Zn0.9Mn0.1Ga2Se4
Energy gap: 2.34 eV

Zn0.51Mn0.49Ga2Se4
Energy gap: 2.38 eV